Table 1. Band gap of some solids
Material	$E_g$ (eV)
cobalt(II) chloride	3.35
CrPS4 (C2)	2.0
Sb1.97Cr0.03Te3	0.17
thulium chromite (TmCrO3)	3.29
lanthanum chromite	3.21
Cr3Ru	0
chromium sesquioxide (Cr2O3)	3.4
chromium tribromide (CrBr3)	1.48
chromium antimonide (CrSb)	0
CuCrSnSe4	0.5